[experimental] MoN (P63mc): shear modulus = 190 GPa
[experimental] RbCl (Fm-3m): shear modulus = 7.63 GPa
[experimental] Pu (P21/m, at 18.4 K, by resonant ultrasound spectroscopy, on a polycrystal): shear modulus = 58.9 GPa
[experimental] Gd (P63/mmc): shear modulus = 21.8 GPa